For CeRhSi₂, the band gap is zero. For RhMo, the band gap is zero. What is the band gap of CeRh₃? It has none, as it is a metal. The band gap of CeRh₂As₂ is 0 eV, as it is metallic. Rh has a band gap of 0 eV. It is a metal. For Ti₂Rh, the band gap is zero.